Consider BaZrN₂, which has a band gap of around 1.97 eV. ZrB₁₂ has no band gap: it is a metal. Take the band gap of ZrTe₅ to be approximately 0.07 eV. The band gap of W₂Zr is 0 eV, as it is metallic. HfZr₂ has no band gap: it is a metal. Ni₅Zr is a metal, with no band gap.